formula	refractive index (lab-measured)
Na2WO4 (Fd-3m, powder, at 589 nm)	1.7
K2SeO4 (Pnma, at 589 nm, least principal value)	1.5
PbZrO3 (Pbam, film, 19.8 nm, at 633 nm, perovskite, 300 K)	2.4
EuO (Fm-3m, film, 140 nm, at 1700 nm)	2.1
MgO2H2 (P-3m1, powder, at 589 nm, in the basal plane)	1.6
AgCN (R3m, at 589 nm, along c)	1.9
Mg2.9Fe0.1P2O8 (P21/c, at 589 nm, greatest principal value)	1.6
AlOOH (Pnma, powder, at 589 nm, least principal value)	1.7
ZnWO4 (P2/c, at 2000 nm, greatest principal value)	2.2
TiO2 (I41/amd, at 589 nm, in the basal plane)	2.6
Zn4Si2O10H4 (Imm2, powder, at 589 nm, least principal value)	1.6
TiO2 (P42/mnm, at 589 nm, in the basal plane)	2.6
CdSb (Pbca, along b)	4.5
MnHO2 (P21/c, at 671 nm, least principal value)	2.2
CuCl2(H2O)2 (Pmna, at 589.3 nm, least principal value)	1.6
Na2CO3 (C2/m, at 589 nm, greatest principal value)	1.5
K2SnCl6 (Fm-3m, powder, at 589 nm)	1.7
K2Ca2S3O12 (P212121, powder, at 589 nm, middle principal value)	1.5
AgGaTe2 (I-42d)	3
BaTi(SiO3)3 (P-6c2, at 589 nm, along c)	1.8
CdSO5H2 (P21/c, powder, at 589 nm, middle principal value)	1.6
CaSn(BO3)2 (R-3, at 589 nm, in the basal plane)	1.8
MgAl2O4 (Fd-3m, powder, at 589 nm)	1.7
K2PtF6 (P-3m1, powder, at 589 nm, along c)	1.5
CaMg(CO3)2 (R-3, at 486 nm, in the basal plane)	1.7
Na6MgS4O16 (P21/c, at 589 nm, least principal value)	1.5
CrSi2 (P6422, film)	5.3
MgSiO3 (P21/c, at 589 nm, middle principal value)	1.7
BaGa4Se7 (Pc, at 1970 nm, middle principal value, 298 K)	2.5
CaMgSiO4 (Pnma, at 589 nm, middle principal value)	1.6
SrSO4 (Pnma, at 589 nm, middle principal value)	1.6
Zn1.007Te0.945Sb0.049 (F-43m, film)	2.9